K₂CdSnS₄
Forbidden gap: 2.2 eV

SnS1.25Se0.75
Forbidden gap: 1.71 eV

Cu₂CdSnS₄
Forbidden gap: 1.38 eV

Ti₆Sn₅
Forbidden gap: 0 eV

La₂Au₃Sn₆
Forbidden gap: 0 eV

Na₂SrSnS₄
Forbidden gap: 3.12 eV